Band gap
- MnP₄ (C2/c): 0.28 eV
- CaMnO₃: 1.55 eV
- Zn0.88Mn0.12Te: 2.32 eV
- Li₂MnSnSe₄: 2.03 eV